Take the band gap of CsIn0.33W1.67O6 to be about 3.5 eV.

Another example is Li2In2SiSe6, with a band gap of 2.54 eV.

The conduction band of InAs lies 0.36 eV above its valence band.

For CeInPt4, the band gap is zero.

The band gap of AgIn0.95Sn0.05O2 is about 2.05 eV.

The valence and conduction bands of In2S3 are separated by approximately 2.0 eV.

Consider InGaZnO4, which has a band gap of 3.5 eV.

The conduction band of InAs0.4Sb0.6 lies approximately 0.1 eV above its valence band.

Sr2InSbO6 is a wide-gap material with a band gap of 4.2 eV.

Al1.04In0.96P2 possesses a band gap of about 2.3 eV.